Values from experiment

Researchers measured NdN (Fm-3m) and found that its unit cell is a = 5.132 Å, 16.90 Å³ per atom. When SrCu2GeS4 (P32) is measured, the unit cell is a = 6.143 Å, c = 15.282 Å, 20.81 Å³ per atom.